LiCu3TiS4 has a 2.23 eV band gap.

MgCu2O3 has a band gap of around 1.0 eV.

CuBi(WO4)2 possesses a band gap of 1.8 eV.

What is the band gap of Cu3O4V? It is 1.17 eV.

The accepted value for the band gap of KHfCuSe3 is 1.3 eV.

It takes 2.4 eV to lift an electron across the band gap of Cu(OH)Cl.